Energy gap
- BaHg: 0 eV
- BaMn2Sb2: 0.41 eV
- Ba2DySbO6: 4.52 eV
- NaBa4Ge3S10Cl: 3.49 eV